| Compound | E_g (eV) |
|---|---|
| AgFeSe2 | 0.23 |
| LuFeO3 | 2.06 |
| FeC2(SN)2 | 3.2 |
| HoFeO3 | 2.07 |
| CrFeO3 | 1.67 |
| Co2FeGa | 0 |